How wide is the energy gap in Zn0.07Ga0.93N0.93O0.07? It's 2.89 eV. With an energy gap of 0.1 eV, NaOsO3 is a narrow-gap material. The energy gap is 2.8 eV in Ba3In2O6, against 2.5 eV in Eu2SiO4.